Niobium(V) chloride (NbCl5) is a semiconductor whose band gap is around 2.7 eV.

SiH0.8O0.1Cl0.1 is characterized by a band gap of 2.53 eV.